The gap of GaTaO4 is 4.61 eV.

SnTaS2 has a gap of 0 eV. It is a metal.

La3TaO7's gap is 4.6 eV.

Ta2O5 is known to have a gap of 4.0 eV.